[experimental] Pt (Fm-3m, (110) face): work function = 5.4 eV
[experimental] ZnO (P63mc, surface, (100) face, 100 K): work function = 4.4 eV
[experimental] PbBi1.2Sb0.8Te4 (R-3m, surface, (001) face, 300 K): work function = 4.8 eV
[experimental] BaCuSeF (P4/nmm, film): work function = 4.85 eV
[experimental] NiO (Fm-3m, film, rock salt): work function = 5.17 eV
[experimental] Ir (Fm-3m, (001) face): work function = 5.86 eV
[experimental] La0.4Ca0.6B6 (Pm-3m): work function = 2.76 eV
[experimental] TaS2 (P63/mmc): work function = 5.6 eV